C₄H₁₀N₂O₄ is an insulator whose bandgap is about 5.1 eV. With a bandgap of approximately 1.8 eV, CeVO₄ is a semiconductor. Bi₂MoO₆ has a bandgap of 2.7 eV. Sr₂GaSbO₆'s bandgap is 3.83 eV. With a bandgap of 2.65 eV, Zn0.51Ga0.49N0.49O0.51 is a semiconductor. BiMnVO₅ (E_g = 1.8 eV) is a semiconductor. For Li0.062Ni0.938O, the bandgap is about 3.89 eV. What is the bandgap of Ba₃Zn₆(TeO₆)(Si₂O₇)₂? It is 4.4 eV. Going from BiCuTeO to Bi₄O₇, the bandgap rises from 0.4 eV to 1.82 eV.